The conduction band of CuLa3GeSe7 lies about 2.0 eV above its valence band.

The band gap of BaLa2Ti3O10 is 3.33 eV.

What is the band gap of La3NbO7? It is approximately 3.9 eV.

IrLaSi2 is a metal (Eg = 0 eV).

The band gap of CoLa3 is 0 eV, as it is metallic.

For CaLa2Ti3O10, the band gap is 3.4 eV.